Table 3. Bandgap of some solids
Material	$E_g$ (eV)
Cr3Ge	0
Mg2Ge0.2Si0.8	0.79